Energy gap
- Ti0.993V0.007O2: 3.18 eV
- NaAl(MoO₄)₂: 4.5 eV
- LaGdCuO₄: 1.8 eV
- LaZrO₂N: 2.8 eV
- ThSeO: 1.65 eV
- yttrium iron garnet (Y₃Fe₅O₁₂): 2.8 eV
- cadmium metasilicate (CdSiO₃): 5.1 eV
- Nb0.78Ta0.22CuO3: 1.97 eV
- Rb1.54Cu0.77Ti7.23O16: 2.35 eV
- tetravanadium heptoxide (V₄O₇): 0.15 eV